Cu2GeS2.4Se0.6 has a band gap of around 1.57 eV.

Mercury indium sulfide is a semiconductor with a band gap of about 2.0 eV.